Cd0.2995Hg0.7005Te (Eg = 0.23 eV) is a narrow-gap material. It takes around 0.2 eV to lift an electron across the bandgap of Bi2Te1.584S1.416. Rh₃Te₄ is a metallic conductor, and has no bandgap. Another example is Cd0.9Zn0.1Te, with a bandgap of 1.57 eV. Pb0.8Sn0.2Te is a narrow-gap material with a bandgap of approximately 0.2 eV. For Ca₂CdTeO₆, the bandgap is around 3.9 eV.